Ba2As2S4.8Se0.2 possesses a bandgap of about 1.92 eV.

How wide is the bandgap in Ba3Sn0.87Bi2.13Se8? It's about 0.79 eV.